[measured] Fe (Im-3m): Relaxation volume of substitutional Mn in bcc Fe: change in crystal volume per Fe atom replaced by Mn, V0*(3/a0)*da/dx, from the measured slope of lattice parameter with Mn fraction x (positive = lattice expands); the lower of two quoted X-ray values: value = 0.58 A^3 per Mn atom